BaCsFe4As4 has no band gap: it is a metal. Fe3Se4 is metallic, so its band gap is 0 eV. Take the band gap of CeFe2Al10 to be approximately 0.06 eV. FeTe2 is known to have a band gap of 0.92 eV. Another example is Cs2FeAgCl6, with a band gap of approximately 1.55 eV. Take the band gap of FeSi2 to be about 0.85 eV.